SrNi₂P₂ is a metal (E_g = 0 eV). The valence and conduction bands of Sr₂CdGe₂OS₆ are separated by about 3.13 eV. Going from Sr₂SnS₃F₂ to Sr₂MnGe₂O₇, the band gap rises from 3.06 eV to 3.5 eV. For Sr₂CuO₃, the band gap is 1.5 eV. Another example is Sr₂TaInO₆, with a band gap of approximately 3.84 eV.